The gap in HgGa2S4 amounts to 2.84 eV. La3Ga5.5Nb0.5O14 has a 3.95 eV gap. Going from CuGa0.25In0.75Se2 to CsGaSnS4, the gap rises from 1.13 eV to 3.02 eV. CdGa2S2Se2 is a semiconductor with a gap of 2.67 eV. The accepted value for the gap of KGaSnS4 is around 2.1 eV.